SrFBiS2 is a semiconductor. Its forbidden gap is 1.07 eV. The accepted value for the forbidden gap of LaFS0.25Se0.75 is 2.28 eV.